Another example is copper germanium selenide, with an energy gap of 0.78 eV.

SrPd2Ge2 is a metal, with no energy gap.